Band gap
- Ga0.999Eu0.001N: 3.39 eV
- EuMn2P2: 0.68 eV
- europium(II) hydride: 1.85 eV
- EuNi2P2: 0 eV
- europium sulfide: 1.65 eV
- EuNiGe3: 0 eV